CdO possesses an energy gap of about 0.84 eV. Ba1.9Eu0.1MgSi2O7 has a wider energy gap (6.89 eV) than CuYO₂ (3.5 eV). The energy gap of Lu0.5Ho0.5VO4 is approximately 3.68 eV. For LiVCuO₄, Eg = 2.15 eV. The energy gap of CuTa₂O₆ is about 2.4 eV. The energy gap is 2.69 eV in ZnBi₁₂O₂₀, against 1.82 eV in TiSnO₃. Consider Gd₄O₄Se₃, which has an energy gap of approximately 1.46 eV. The conduction band of NaAu(IO₃)₄ lies 2.6 eV above its valence band.